Laboratory data

Fe3.936Ni3.064 (Fm-3m) | experimental | elastic constant C11 196 GPa
MgAg (Pm-3m, 300 K) | experimental | elastic constant C11 84 GPa
K2PtBr6 (Fm-3m) | experimental | elastic constant C11 22 GPa
CaMg(CO3)2 (R-3) | experimental | elastic constant C11 204 GPa
MnSi (P213, B20 cubic, 6.5 K) | experimental | elastic constant C11 321 GPa
NaF (Fm-3m) | experimental | elastic constant C11 97 GPa
Bi (R-3m, 300 K) | experimental | elastic constant C11 64 GPa
CuAu4 (Fm-3m) | experimental | elastic constant C11 191 GPa
LaAlO3 (R-3c) | experimental | elastic constant C11 337 GPa
EuO (Fm-3m, 78 K) | experimental | elastic constant C11 192 GPa
Li (Im-3m) | experimental | elastic constant C11 13 GPa
NbV (Im-3m) | experimental | elastic constant C11 227 GPa
Na (Im-3m) | experimental | elastic constant C11 7.6 GPa
Fe0.394Ni0.606 (Fm-3m, 4 K) | experimental | elastic constant C11 229 GPa